LuRu2 is a metallic conductor, and has no band gap. U2SnRh2 has no band gap: it is a metal. What is the band gap of La2Rh3Si5? It has none, as it is a metal. ZrRhSi is a metallic conductor, and has no band gap.